{"formula": "C6H8O2N2S (P-1, 295 K)", "source": "lab-measured", "unit cell": "10.24 Å³ per atom"}
{"formula": "ErTlS2 (R-3m)", "source": "lab-measured", "unit cell": "a = 3.961 Å, c = 22.44 Å"}
{"formula": "SiSe2 (Ibam)", "source": "lab-measured", "unit cell": "b = 9.68 Å"}
{"formula": "K2ScSi2O6F (P42/mnm, 293 K)", "source": "lab-measured", "unit cell": "a = 8.988 Å, c = 8.269 Å, 13.92 Å³ per atom"}
{"formula": "PrCuSe2 (P21/c)", "source": "lab-measured", "unit cell": "22.32 Å³ per atom"}
{"formula": "La21Mn8Sb7C12 (Fm-3m, 295 K)", "source": "lab-measured", "unit cell": "a = 16.483 Å, 23.32 Å³ per atom"}
{"formula": "PbZr0.14Ti0.56Pd0.3O3 (P4mm, ceramic, tetragonal perovskite, 300 K)", "source": "lab-measured", "unit cell": "a = 3.953 Å, c = 4.14 Å"}
{"formula": "BaMnO3 (P63/mmc)", "source": "lab-measured", "unit cell": "a = 5.699 Å, c = 4.815 Å, 13.54 Å³ per atom"}
{"formula": "La(SbO3)3 (Cmcm, 293 K)", "source": "lab-measured", "unit cell": "a = 6.551 Å, b = 8.894 Å, c = 11.827 Å"}
{"formula": "LaTiO3 (Pnma, polycrystal)", "source": "lab-measured", "unit cell": "a = 5.612 Å"}
{"formula": "ZnH6Cl2O3 (P-1, 100 K)", "source": "lab-measured", "unit cell": "12.12 Å³ per atom"}
{"formula": "Sm3CoGaS7 (P63, powder)", "source": "lab-measured", "unit cell": "c = 6.082 Å"}
{"formula": "ZnC6PO6N3H10 (P-1, 100 K)", "source": "lab-measured", "unit cell": "9.52 Å³ per atom"}
{"formula": "NpMn2 (Fd-3m, powder)", "source": "lab-measured", "unit cell": "a = 7.23 Å"}
{"formula": "Si2Ag6O7 (P2/c)", "source": "lab-measured", "unit cell": "13.57 Å³ per atom"}
{"formula": "BaFe2As1.06P0.94 (I4/mmm)", "source": "lab-measured", "unit cell": "a = 3.906 Å, c = 12.736 Å"}